Measured properties

Experiment gives HfPtGe (Pnma, powder) a unit cell of a = 6.607 Å, b = 3.954 Å, c = 7.625 Å.
Experiments find that Gd5Si4 (Pnma, 293 K) has a unit cell of a = 7.474 Å, b = 14.753 Å, c = 7.742 Å, 23.71 Å³ per atom.
Experiments find that Ti5Si3 (P63/mcm) has a unit cell of a = 7.452 Å, c = 5.142 Å.
Experiment gives Mg1.76Sn (Fm-3m) a unit cell of a = 6.758 Å.
Experiment gives C3H8O2NI (P21/c, 100 K) a unit cell of 11.74 Å³ per atom.
Experiments find that K2ZrGe3O10 (P212121) has a unit cell of a = 7.426 Å, b = 10.397 Å, c = 13.643 Å, 16.46 Å³ per atom.
Experiment gives BaTaS3 (P63/mmc) a unit cell of a = 6.846 Å, c = 5.744 Å.
Experiment gives Co2FeSi (Fm-3m, powder) a unit cell of a = 5.645 Å.
Experiment gives C6H12O2NCl (P21, 173 K) a unit cell of 9.16 Å³ per atom.
Experiments find that C3H6ON8 (P21/c, 116 K) has a unit cell of 9.62 Å³ per atom.
Experiment gives AlC12O5 (P21/c, 298 K) a unit cell of 14.05 Å³ per atom.
Experiment gives MnH2Cl2O (Pnma, 298 K) a unit cell of a = 9.034 Å, b = 3.688 Å, c = 11.539 Å, 16.02 Å³ per atom.